Ba3In2O5Cu2S1.5Se0.5 possesses a bandgap of 1.65 eV. Another example is Ti0.995Cu0.005O2, with a bandgap of around 3.17 eV.